CdLa2S4
Band gap: 2.6 eV

LaAl3Au
Band gap: 0 eV

LaVO3
Band gap: 1.1 eV

LaRu4As12
Band gap: 0 eV

LaSi
Band gap: 0 eV

La4Ge3S6O6
Band gap: 3.67 eV

LaSb2
Band gap: 0 eV

AgLa3GeS7
Band gap: 2.5 eV

La2CoIrO6
Band gap: 0.26 eV

La2SnSe5
Band gap: 1.65 eV